The conduction band of HfS0.4Se1.6 lies 1.35 eV above its valence band. $E_g$(gold monoselenide) = 0.6 eV. It takes 1.6 eV to lift an electron across the energy gap of Ba3Ta2Se9. With an energy gap of 2.08 eV, Li3Ge3Se6 is a semiconductor. The valence and conduction bands of RbHfCuSe3 are separated by approximately 1.2 eV. Take the energy gap of CdIn2Se2S2 to be 1.95 eV. TlSbSe2 possesses an energy gap of around 0.82 eV. Take the energy gap of silver(I) selenite (Ag2SeO3) to be 3.72 eV. Take the energy gap of titanium(IV) selenide to be 0.08 eV. The energy gap of AgAsSe2 is approximately 0.9 eV.